- TiO2 (I41/amd, film): Hall density of conduction electrons in a polycrystalline anatase film with Sb on 1.4% of cation sites (Sb acts as a donor; the undoped film was too resistive to measure): value (experimental) 1.2 1e20 cm-3